K2Cu2ThS4 is a semiconductor with a bandgap of approximately 2.17 eV. Na6Pb3(PS4)4 is a semiconductor whose bandgap is 2.7 eV. La4FeSb2S10 is known to have a bandgap of about 1.0 eV. The bandgap in B2S3 amounts to about 3.7 eV.